Measurements on Dy3Te2Li3O12 (Ia-3d, powder, 295 K) yield a unit cell of a = 12.31 Å.
Measurements on TbScO3 (Pnma, orthorhombic perovskite, Pnma setting) yield a unit cell of a = 5.73 Å, b = 7.916 Å, c = 5.464 Å.
By experiment, one obtains for CaNiGeH (P4/nmm) a unit cell of a = 4.004 Å, c = 7.765 Å, 15.56 Å³ per atom.
Measurements on MgAl2O4 (Fd-3m) yield a unit cell of a = 8.207 Å, 9.87 Å³ per atom.
Measurements on AlH3O3 (P21/c) yield a unit cell of 7.64 Å³ per atom.
Measurements on DyCoC6N6O4 (Cmcm, 300 K) yield a unit cell of a = 7.304 Å, b = 12.649 Å, c = 13.368 Å, 17.15 Å³ per atom.
By experiment, one obtains for CaFe0.22Co1.78Ge2 (I4/mmm) a unit cell of a = 3.998 Å, c = 10.342 Å.
Measurements on C8H7CuIN3 (P-1, 298 K) yield a unit cell of 11.83 Å³ per atom.